How wide is the band gap in LiGaGe2Se6? It's around 2.64 eV. $E_g$(Gd3Ga5O12) = 5.7 eV. How wide is the band gap in Ga0.997B0.003Se? It's 1.96 eV. The valence and conduction bands of AgGaGe2Se6 are separated by 2.15 eV.